The gap is 2.19 eV for Ca2FeClO3 and 3.8 eV for dipraseodymium trioxide.